Reported measurements

Cr2AlC (P63/mmc) was studied experimentally, and its bulk modulus equals 166 GPa. As measured, MgH2 (P42/mnm, give or take 2, at room temperature) is found to have a bulk modulus of 43 GPa. As measured, CaFeSi2O6 (C2/c, monoclinic clinopyroxene, 300 K) is found to have a bulk modulus of 117 GPa. SrIr2 (Fd-3m, cubic Laves phase C15 (MgCu2 type)) was studied experimentally, and its bulk modulus equals 148.7 GPa. As measured, ThC0.76 (Fm-3m, powder, rock salt (B1)) is found to have a bulk modulus of 109 GPa. As measured, Os (P63/mmc, 300 K) is found to have a bulk modulus of 405 GPa. As measured, Mg2SiO4 (Pnma, olivine) is found to have a bulk modulus of 129 GPa. As measured, Fe3Al2(SiO4)3 (Ia-3d) is found to have a bulk modulus of 174.6 GPa. MnHO2 (P21/c, powder) was studied experimentally, and its bulk modulus equals 91 GPa. MgCO3 (R-3c, calcite-type rhombohedral) was studied experimentally, and its bulk modulus equals 113.8 GPa. As measured, Fe4O5 (Cmcm) is found to have a bulk modulus of 190 GPa. Ti0.676Zr0.324 (P63/mmc, hcp alpha phase, 297 K) was studied experimentally, and its bulk modulus equals 87.1 GPa.